Table 2. Gap of some solids
Material	E_g (eV)
barium copper sulfur fluoride (BaCuSF)	3.2
LaS0.513Se0.487F	2.35
K₃WO₃F₃	4.3
BaFMgBi	0.9